## C5H3NS (C2/c, 293 K)
Experimental results
unit cell: 11.4 Å³ per atom

## Co2Ti1.5Sn0.5 (Fm-3m, L21 Heusler (Cu2MnAl type), 300 K)
Experimental results
unit cell: a = 5.95 Å